Laboratory data

Q: What magnetic order has been measured for Cu2V2O7 (Fdd2, canted, with a weak ferromagnetic moment, at 5 K, from the magnetisation, on a polycrystal)?
A: antiferromagnetic.

Task: give the experimental result for Nb3CrS6 (P6322, twisted into a helix of about 48 nm, at low temperature).
Answer: magnetic order ferromagnetic

Q: What magnetic order has been measured for CsVCl3 (P63/mmc, at low temperature)?
A: antiferromagnetic.

Task: give the experimental result for Ta2NiO6 (P42/mnm, k = (1/4, −1/4, 1/2), at 2 K, by neutron diffraction, on a powder).
Answer: magnetic order antiferromagnetic

Q: What magnetic order has been measured for O6RhSr4 (R-3c, at 3 K, by neutron diffraction, on a polycrystal)?
A: antiferromagnetic.

Task: give the experimental result for EuPd2P2 (I4/mmm, at 2 K, by magnetisation measurements, on a single crystal).
Answer: magnetic order antiferromagnetic

Task: give the experimental result for YbSnAu (Imm2, by magnetic susceptibility).
Answer: magnetic order none

Task: give the experimental result for CuSiO3 (Pmma, by specific heat and susceptibility, on a powder, at low temperature).
Answer: magnetic order antiferromagnetic

Q: What magnetic order has been measured for TiFe2 (P63/mmc, collinear)?
A: antiferromagnetic.

Task: give the experimental result for GeNiU (Pnma, of the U moments, in a commensurate pattern, by neutron diffraction, on a single crystal, at low temperature, for U).
Answer: magnetic order antiferromagnetic

Q: What magnetic order has been measured for KFeF3 (Pm-3m, in a G-type pattern, at low temperature)?
A: antiferromagnetic.

Q: What magnetic order has been measured for Nd2ZnIrO6 (P21/c, powder, monoclinic double perovskite, 4 K)?
A: antiferromagnetic.

Task: give the experimental result for GdS (Fm-3m, at low temperature).
Answer: magnetic order antiferromagnetic

Task: give the experimental result for SmH2 (Fm-3m, from the magnetic susceptibility, at low temperature).
Answer: magnetic order antiferromagnetic

Task: give the experimental result for SrFeAsF (Cmme, powder, orthorhombic low-temperature phase, 2 K).
Answer: magnetic order antiferromagnetic

Task: give the experimental result for MnS2 (Pa-3, pyrite).
Answer: magnetic order antiferromagnetic

Task: give the experimental result for TbOs2Si2 (I4/mmm, of the Tb moments, in an incommensurate sine wave, k = (0.3138, 0, 0), at 1.5 K, by neutron diffraction, for Tb).
Answer: magnetic order antiferromagnetic

Q: What magnetic order has been measured for CuRh2O4 (I41/amd, powder, tetragonally distorted spinel, 4 K)?
A: antiferromagnetic.

Task: give the experimental result for LaNi5 (P6/mmm, from the magnetic susceptibility).
Answer: magnetic order none

Task: give the experimental result for CaMn2Bi2 (P-3m1, trigonal La2O3-type).
Answer: magnetic order antiferromagnetic

Task: give the experimental result for MnRhAs (P-62m, hexagonal Fe2P-type, 6 K).
Answer: magnetic order antiferromagnetic

Q: What magnetic order has been measured for Gd4Sb3 (I-43d)?
A: ferromagnetic.

Task: give the experimental result for Ni (Fm-3m).
Answer: magnetic order ferromagnetic

Q: What magnetic order has been measured for FeClO (Pmmn, in an incommensurate pattern, by x-ray diffraction and magnetic susceptibility, at low temperature)?
A: antiferromagnetic.